{"formula": "Zn3PH3Se2O11 (P-1, 293 K)", "source": "measured", "unit cell": "11.59 Å³ per atom"}
{"formula": "C2H5O2N (P21/c, 23 K)", "source": "measured", "unit cell": "7.58 Å³ per atom"}
{"formula": "PdTe2 (P-3m1, trigonal 1T (CdI2 type))", "source": "measured", "unit cell": "a = 4.037 Å"}
{"formula": "ScCuO2 (P63/mmc, 100 K)", "source": "measured", "unit cell": "a = 3.216 Å, c = 11.407 Å, 12.77 Å³ per atom"}
{"formula": "AlSnBO4 (Pnma, powder)", "source": "measured", "unit cell": "c = 7.739 Å"}
{"formula": "Ca1.14Mn0.86GeO4 (Pnma, 295 K)", "source": "measured", "unit cell": "a = 11.326 Å, b = 6.56 Å, c = 5.107 Å"}
{"formula": "MnNiO3 (R-3, nanostructure)", "source": "measured", "unit cell": "a = 4.921 Å, c = 13.658 Å"}
{"formula": "NaGaSi2O6 (C2/c, 235 K)", "source": "measured", "unit cell": "10.42 Å³ per atom"}
{"formula": "YPo (Fm-3m)", "source": "measured", "unit cell": "a = 6.251 Å"}
{"formula": "Ba3Rh(CN)3 (P63/m, powder, 293 K)", "source": "measured", "unit cell": "a = 9.233 Å, c = 5.816 Å"}
{"formula": "NiP3 (Im-3)", "source": "measured", "unit cell": "a = 7.816 Å, 14.92 Å³ per atom"}
{"formula": "NiO (Fm-3m)", "source": "measured", "unit cell": "a = 4.177 Å, 9.11 Å³ per atom"}
{"formula": "GaTe (P63/mmc, film)", "source": "measured", "unit cell": "c = 16.38 Å"}
{"formula": "LaP2 (Cc)", "source": "measured", "unit cell": "a = 12.505 Å, b = 13.942 Å, c = 8.883 Å"}
{"formula": "CoO2 (Cm)", "source": "measured", "unit cell": "10.12 Å³ per atom"}
{"formula": "SrCaTi2O6 (Pnma, 300 K)", "source": "measured", "unit cell": "c = 5.476 Å"}
{"formula": "CsPb2Br5 (I4/mcm, powder)", "source": "measured", "unit cell": "a = 8.476 Å, c = 15.197 Å"}
{"formula": "PdTe0.67Bi0.33 (P63/mmc, 295 K)", "source": "measured", "unit cell": "a = 4.178 Å, c = 5.673 Å"}
{"formula": "LiGaSi2O6 (P21/c, 280 K)", "source": "measured", "unit cell": "10.10 Å³ per atom"}
{"formula": "Pd1.63Mn0.37Si (P-62m, 295 K)", "source": "measured", "unit cell": "a = 6.503 Å, c = 3.462 Å"}
{"formula": "Pb3O4 (Pbam, 140 K)", "source": "measured", "unit cell": "a = 8.664 Å, b = 8.95 Å, c = 6.562 Å, 18.17 Å³ per atom"}
{"formula": "CsAgO (I4/mmm)", "source": "measured", "unit cell": "a = 10.243 Å, c = 6.168 Å"}
{"formula": "Fe2B (I4/mcm)", "source": "measured", "unit cell": "a = 5.109 Å, c = 4.249 Å, 9.24 Å³ per atom"}
{"formula": "LiBPt3 (P-62m)", "source": "measured", "unit cell": "a = 9.236 Å, c = 2.768 Å, 13.63 Å³ per atom"}
{"formula": "C18H10F3NO6S4 (P-1, 300 K)", "source": "measured", "unit cell": "11.74 Å³ per atom"}
{"formula": "CaCuBi (P63/mmc)", "source": "measured", "unit cell": "a = 4.54 Å, c = 8.1 Å"}
{"formula": "ZrRh3 (Pm-3m)", "source": "measured", "unit cell": "a = 3.927 Å"}
{"formula": "Co3TeO6 (R3, 297 K)", "source": "measured", "unit cell": "a = 5.194 Å, c = 13.824 Å"}
{"formula": "MnWO4 (P2/c)", "source": "measured", "unit cell": "a = 4.83 Å, b = 5.76 Å, c = 4.994 Å"}
{"formula": "C9H8N2O (P21, 130 K)", "source": "measured", "unit cell": "9.17 Å³ per atom"}
{"formula": "UCrC2 (Pnma)", "source": "measured", "unit cell": "a = 5.42 Å, b = 3.22 Å, c = 10.61 Å"}
{"formula": "NbSb2 (C2/m, ceramic, monoclinic marcasite-type, 300 K)", "source": "measured", "unit cell": "a = 10.23 Å, b = 3.63 Å"}